Another example is Ba2As2Se5, with a band gap of 1.45 eV.

Europium iron arsenide (EuFe2As2) is a metallic conductor, and has no band gap.

RuAsS ($E_g$ = 1.2 eV) is a semiconductor.

For silver thioarsenite, $E_g$ = 2.0 eV.

GaAs0.4P0.6 has a 2.1 eV band gap.

Tl3AsS4 exhibits a band gap of 1.8 eV.

GaAs0.2Sb0.8 has a wider band gap (0.68 eV) than As0.7P0.3 (0.28 eV).

GaAs0.25Sb0.75 possesses a band gap of 0.68 eV.

Tl2Sn(AsS3)2 possesses a band gap of 1.68 eV.